Table 1. Gap of some solids
Material	$E_g$ (eV)
CrBe₁₂	0
Cr₂AlC	0